Band gap
- Mn0.5Cd0.5S: 2.24 eV
- BaFe2S3: 0.16 eV
- SrZnGeS4: 3.63 eV
- K2Na2Sn3S8: 2.38 eV
- ZrS2: 1.68 eV
- CuHgSCl: 1.52 eV